{"formula": "InCuSe2 (I-42d, powder): Drop in volume per formula unit at the first-order chalcopyrite to rock-salt transition of CuInSe2 near 70 kbar, at room temperature (positive means the rock-salt phase is smaller)", "source": "lab-measured", "value [%]": 11.26}
{"formula": "AgBi3S5 (C2/m, 293 K): Share of the octahedral Bi(2) site, at the edge of the thick slab, that Sb occupies in AgSb0.34Bi2.66S5 (Sb replaces 11% of all Bi; the square-pyramidal Bi(3) site holds none)", "source": "lab-measured", "value [%]": 21}
{"formula": "PbSe (Fm-3m): Solubility limit of indium in rock-salt PbSe, the largest In content that dissolves (temperature not stated)", "source": "lab-measured", "value [%]": 3.3}
{"formula": "FePt (P4/mmm, film, (001) face): Orbital share of the total Fe 3d moment, orbital/(spin + orbital), in Pt-sandwiched L10 FePt(001) films: the same, within 1 percentage point, for thicknesses of 1, 2, 3 and 10 Fe/Pt bilayers", "source": "lab-measured", "value [%]": 5}
{"formula": "LiV2O4 (Fd-3m, film): Contraction of the lattice constant along [001] relative to bulk (positive means shorter; 8.13 A against 8.24 A) in a LiV2O4 film under 2.2% biaxial tensile epitaxial strain in the (001) plane", "source": "lab-measured", "value [%]": 1.3}
{"formula": "Ba2N (R-3m, powder, 295 K): Volume decrease (positive: volume shrinks) at the pressure-induced transition of Ba2N from R-3m to P-3m1 at 2 GPa and room temperature", "source": "lab-measured", "value [%]": 1.6}
{"formula": "Ba(FeAs)2 (I4/mmm, powder): Relative shortening of the Ba-As distance in tetragonal BaFe2As2 from ambient pressure to 6.5 GPa; positive means contraction", "source": "lab-measured", "value [%]": 3.7}
{"formula": "SrFe12O19 (P63/mmc, powder, 5 K): Decrease (positive = lower) in the saturation magnetization at 5 K of single-phase M-type SrO·nFe2O3 powder as Fe deficiency grows from n = 5.95 to n = 5.49 (Fe/Sr from 11.90 to 10.98); X-ray occupancies put the Fe vacancies on the 2a, 4f1 and 12k sites, most on 2a", "source": "lab-measured", "value [%]": 4.7}
{"formula": "FeSe (P63/mmc, powder, 16 K): Increase of the Fe-Fe distance when PbO-type FeSe (P4/nmm, slightly distorted to Cmma at low temperature) transforms to hexagonal NiAs-type (P63/mmc) FeSe at 9.0 GPa and 16 K; positive means longer in the hexagonal phase", "source": "lab-measured", "value [%]": 6.4}
{"formula": "Mn3AlC (Pm-3m, powder, 130 K): Abrupt increase of the cubic lattice parameter on cooling through the intermediate-to-antiferromagnetic transition at 130 K in Mn3Ga0.97Al0.03C (Mn3AlC with 97% of the Al replaced by Ga); positive means the antiferromagnetic phase has the larger cell", "source": "lab-measured", "value [%]": 0.23}
{"formula": "Zr (P63/mmc, 1147 K): Decrease in the electrical resistivity of zirconium on transforming from hcp (alpha) to bcc (beta) at about 1147 K, as a percentage of the hcp value; positive means bcc has the lower resistivity", "source": "lab-measured", "value [%]": 17}
{"formula": "H4NF (P63mc, 295 K): Approximate drop in molar volume when wurtzite NH4F (phase I) transforms to phase II at 3.8 kbar and room temperature, as a percentage of the zero-pressure molar volume (positive means the volume shrinks)", "source": "lab-measured", "value [%]": 28}